[experimental] TlAgTe2 (I-4m2, 298 K): formation enthalpy = -72 kJ/mol
[experimental] CaF2 (Fm-3m, powder, 298 K): formation enthalpy = -1220 kJ/mol
[experimental] CuN6 (Pnma): formation enthalpy = 587 kJ/mol
[experimental] TiH2 (Fm-3m, powder): formation enthalpy = -144 kJ/mol